Cerium fluorosulfide (CeSF) is known to have a bandgap of approximately 2.08 eV. LaSeF (P4/nmm) is a semiconductor with a bandgap of approximately 2.2 eV. The accepted value for the bandgap of LaFS0.25Se0.75 is about 2.28 eV. How wide is the bandgap in Cs2AgF4? It's 2.2 eV. Consider calcium fluoride (CaF2), which has a bandgap of 12.0 eV. The bandgap of RbPbCO3F is approximately 4.1 eV.